| Material | E_g (eV) |
|---|---|
| Tl2Sn2S5 | 1.17 |
| Cu4SnS4 | 0.92 |
| zirconium nickel stannide | 0.46 |
| NpSn3 | 0 |